Table 9. Energy gap of some solids
Material	Eg (eV)
Ce3I(SiS4)2	2.92
BaHf0.45Zr0.55S3	1.88
ZnYb2S4	2.5
K2Au4CdS4	2.79
Ga4Pb4GeS12	2.35
MgY6Si2S14	2.26
SrZnSnS4	2.83
RbCuTeS3	1.95
BaHf0.057Zr0.943S3	1.87
KAgTeS3	2.4